La2Se3
Band gap: 2.3 eV

Cs2MgGe3Se8
Band gap: 2.04 eV

Se (hexagonal)
Band gap: 1.8 eV

SrZnSnSe4
Band gap: 2.14 eV

TlNi2Se2
Band gap: 0 eV

LiEuPSe4
Band gap: 2.0 eV

Gd2SnSe5
Band gap: 1.7 eV

HgEuGeSe4
Band gap: 1.97 eV

TlSe
Band gap: 0.74 eV

Hg0.316Cd0.684Se
Band gap: 1.03 eV